Tl3TaS4 is a semiconductor. Its forbidden gap is approximately 2.6 eV. PbTa2V2O11 is characterized by a forbidden gap of about 2.24 eV. Ta0.5Hf0.5N0.5O1.5 has a 2.27 eV forbidden gap. The valence and conduction bands of Bi2InTaO7 are separated by about 2.81 eV. The forbidden gap of tantalum mononitride (TaN) is 0 eV, as it is metallic. Lithium orthotantalate (Li3TaO4) has a wider forbidden gap (4.65 eV) than copper tantalum nitride (CuTaN2) (1.5 eV). Ti75Ta25 has no forbidden gap: it is a metal. Barium tantalum oxynitride (BaTaO2N) is known to have a forbidden gap of approximately 1.8 eV. How wide is the forbidden gap in YTaN2O? It's approximately 2.1 eV.